Cs2InP2S7
Forbidden gap: 3.24 eV

In2Te3
Forbidden gap: 1.0 eV

InOOH
Forbidden gap: 3.7 eV

IrP2
Forbidden gap: 1.1 eV